Table 6. Band-gap energy of some solids
Material	Eg (eV)
arsenic monosulfide	2.5
C₁₄H₈S₂	3.25
manganese disulphide	2.0
SbI₃(S₈)₃	2.52